Some typical values of the bandgap are 2.19 eV for Tl2In2SeS3, 2.04 eV for Ga0.4In1.6Se3, 1.23 eV for AgInSe2 and 1.35 eV for In2Se3 (R3m).